| Crystal | Bandgap (eV) |
|---|---|
| Cs4CuSb2Cl12 | 1.0 |
| Cu2Sn3S7 | 0.93 |
| CuSe2Cl | 1.45 |
| GaCuO2 (Pna21) | 1.47 |
| YCu2 | 0 |
| BaCuSeF | 3.0 |
| KThCuS3 | 2.95 |
| Cu2S (chalcocite) | 1.2 |
| Cu1.93Zn0.98Si1.03Se4 | 2.22 |
| CuTe2I | 1.2 |